Laboratory data

compound, source, value [nm]
"TiAl (P4/mmm, polycrystal, 295 K): Lattice parameter a of the four-atom face-centred L10 cell (√2 times the primitive a) of γ-TiAl holding 1.4 at% W and 52.4 at% Al; an absolute value, not a change", experimental, 0.3998
TiAl (P4/mmm): Basal edge a of the four-atom face-centred L1_0 cell (sqrt(2) times the primitive a) of TiAl with 5.3 at.% Zr and 46.7 at.% Al; Zr-free TiAl has 0.4000 nm, experimental, 0.40459
TiAl (P4/mmm): Basal edge a of the four-atom face-centred L1_0 cell (sqrt(2) times the primitive a) of TiAl with 5.7 at.% Zr and 49.2 at.% Al; Zr-free TiAl has 0.4000 nm, experimental, 0.40383
"PbS (Fm-3m, film): Period of the square misfit-dislocation grid at (001) PbS/PbSe interfaces when the layers are far thicker than the coherent limit and have relaxed (lower end of the measured range, 13.5 to 14 nm)", experimental, 13.5
"Ti (P63/mmc, 1173 K): Cubic lattice constant of Ti after the change from hcp to bcc (beta), measured at 900 degC, just above the transition", experimental, 0.331
"ZnS (F-43m, 300 K): Isotropic point of the birefringence induced by uniaxial stress along [111] in cubic ZnS: the light wavelength at which the photoelastic constant p44 passes through zero. p44 is negative at longer wavelengths and reverses sign here, near the absorption edge", experimental, 365
"Y3Al5O12 (Ia-3d): Peak wavelength of the middle one of three visible d-d absorption bands of Zr3+ on the dodecahedral Y site of YAG (dilute Zr, under 1% of Y)", experimental, 491
ZrCu (Pm-3m): Lattice constant b (unique axis) at room temperature of the monoclinic P21/m (B19') martensite (4-atom cell) formed from CsCl-type CuZr (a = 0.3262 nm), experimental, 0.41484
LiNbO3 (R3c): Wavelength of the absorption peak that Bi doping adds just below the absorption edge of LiNbO3 (approximate; lattice site of Bi not measured), experimental, 350
"SnO2 (Pa-3, powder): Lattice constant b of the orthorhombic alpha-PbO2-type (Pbcn) polymorph of SnO2 at ambient pressure. Absolute value, not a change from Pa-3", experimental, 0.5727
"UO2 (Fm-3m, film): Thickness of a film in which no antiferromagnetic order was found (nor at 8 nm), whereas a 24 nm film ordered. These are tetragonally strained (001) films on LaAlO3, not free (111) slabs", experimental, 15
"La2MnNiO6 (P21/c, film): Approximate film thickness (15 pseudocubic unit cells) down to which epitaxial La2NiMnO6 on SrTiO3(100) keeps bulk-like magnetic properties; in thinner films both the ferromagnetic Curie temperature and the magnetisation fall", experimental, 6
"CaF2 (Fm-3m): Wavelength of the longer-wavelength (lower-energy) of the two main absorption bands that lead doping adds inside the band gap of CaF2; the authors attribute it, with a 'presumably', to lead centres (Pb amount not stated in the abstract)", experimental, 202
"NbRu (Pm-3m, 1148 K): Lattice constant a of tetragonal (P4/mmm, two-atom cell) NbRu at 875 degC, just below the transition; contracted from a = 0.3176 nm of the cubic CsCl-type phase at 900 degC", experimental, 0.3106
"AgCl (Fm-3m): Wavelength of the below-gap luminescence peak that appears in cooled AgCl doped with sulfur (about 1e-4 mole ratio of Ag2S) and grows with the amount of S; the purest crystals emit at 485 nm, so the emission lies at longer wavelength with S. The authors assign it to host defects that the S ions bring in (interstitial Ag ions or Cl vacancies), not to a level of S itself or to a change of the band gap", experimental, 520
"GaAgS2 (I-42d): Longest wavelength that excites electrons from the Ni2+ donor level inside the gap to the conduction band of Ni-doped AgGaS2, seen as the limit of photocatalytic H2 evolution; this Ni band lies at longer wavelength than the host's own absorption edge (Ni amount and site not given in the abstract)", experimental, 760
"BaClF (P4/nmm): Wavelength of the luminescence excitation (absorption) band that trace oxygen impurity, as oxygen-vacancy centres, adds inside the band gap of otherwise undoped BaFCl", experimental, 252
LiNbO3 (R3c): Wavelength of the optical absorption peak below the band edge assigned to V3+ ions in V-doped LiNbO3 crystals (0.1-1.0 mol% V; V proposed to be on Li sites up to 0.5 mol% and possibly on Nb sites above), experimental, 420
ZrCu (Pm-3m): Lattice constant b (unique axis) at room temperature of the monoclinic Cm martensite (16-atom cell) formed from CsCl-type CuZr (a = 0.3262 nm), experimental, 0.85636
"Al (Fm-3m, film): Individual layer thickness at or below which the Ti layers turn from hcp to fcc in sputtered, highly textured Al/Ti multilayers (layers of 1 to 90 nm studied)", experimental, 4.5
"CuI (F-43m, film, 295 K): Wavelength of the room-temperature band-edge cathodoluminescence peak of CuI with 2.69 at.% Cl (by EDS) replacing I. Cl-free regions of the same film peak at the same wavelength, so no shift with Cl was seen", experimental, 410
"SrNbO3 (Pnma, film): Film thickness at and below which pseudocubic (001) SrNbO3 films on LSAT stop being metallic: films of 4.0 nm or less are insulating or bad metals from 2 to 300 K, and thicker ones are metallic. The authors ascribe this to more disorder and fewer carriers; no gap was measured", experimental, 4
"TiAl (P4/mmm, polycrystal, 295 K): Lattice parameter a of the four-atom face-centred L10 cell (√2 times the primitive a) of γ-TiAl holding 2.0 at% W and 52.1 at% Al; an absolute value, with W found to have a negligible effect on a, c and c/a relative to binary TiAl", experimental, 0.3998
"ZrCu (Pm-3m): Lattice constant c at room temperature of the monoclinic Cm martensite (16-atom cell, unique axis b) formed from CsCl-type CuZr (a = 0.3262 nm)", experimental, 0.53453